SrBiClO₂
Band gap: 3.5 eV

Sr₂GaNbO₆
Band gap: 3.8 eV